Energy gap
- Ba3GeO: 0.58 eV
- Pb0.97Ge0.03Se: 0.25 eV
- Ba3GeTeS4: 2.5 eV
- Ba3GeS5: 3.0 eV
- YCr6Ge6: 0 eV
- Sr2FeGe2S6O: 2.24 eV